BaFe₂Al₉
Band gap: 0 eV

BaGa₂SiSe₆
Band gap: 2.88 eV

Cu₂BaSnS₄
Band gap: 1.95 eV

BaLa₂ZnO₅
Band gap: 4.7 eV

Ba₂SnS₃F₂
Band gap: 3.21 eV

Ba₄In₈Sb₁₆
Band gap: 0.1 eV

Ba₂WO₅
Band gap: 3.9 eV

BaBrI
Band gap: 5.58 eV

Ba₃SnSb₂Se₈
Band gap: 0.97 eV

BaBiSe₃
Band gap: 0.9 eV